The forbidden gap of BaCu3InS4 is approximately 2.02 eV. Eg(neodymium indate (NdInO3)) = 4.13 eV. Indium(III) fluoride (InF3) is an insulator. Its forbidden gap is 8.2 eV. For URhIn5, the forbidden gap is zero.